For Rb2LiVO4, $E_g$ = 3.8 eV.

The accepted value for the band gap of RbH is around 4.91 eV.

Another example is RbCuZrSe3, with a band gap of 0.95 eV.

Rb6(PS5)(P2S10) exhibits a band gap of 2.3 eV.

The conduction band of RbBiS2 lies 1.36 eV above its valence band.

RbZn2BO3Cl2 exhibits a band gap of 6.26 eV.